Table 9. Gap of some solids
Material	$E_g$ (eV)
RbCuTeS₃	1.95
Cu₃PS₃Se	2.06
Cu0.75Ni0.25	0
Cu0.735Ga0.71Ge0.285S2	2.11
CuIn₅Se₈	1.32
Cu2ZnSn0.3Ge0.7S4	1.98